The band gap of Bi7O5F11 is approximately 4.05 eV. For Cs3Bi2Br4.48Cl4.52, the band gap is about 2.78 eV. The band gap of Bi12SnO20 is around 2.86 eV. It takes approximately 0.14 eV to lift an electron across the band gap of bismuth(I) iodide (BiI).